The bandgap of USbTe is 0 eV, as it is metallic. LaSb is a metal, with no bandgap.